LaAl2Ge2
Energy gap: 0 eV

K2La2Ti3O10
Energy gap: 3.6 eV